BaPtP is metallic, so its energy gap is 0 eV.

Pt2Y3 is a metal, with no energy gap.

Zr5Pt3 is a metal, with no energy gap.

InPt3 is a metal (E_g = 0 eV).

Consider Li2PtO3, which has an energy gap of approximately 2.3 eV.

What is the energy gap of Cs2PtBr6? It is around 1.88 eV.

K2PtI6 possesses an energy gap of approximately 1.36 eV.

CePtAl3 has no energy gap: it is a metal.

Li2Pt3B is a metal, with no energy gap.

CePtIn is metallic, so its energy gap is 0 eV.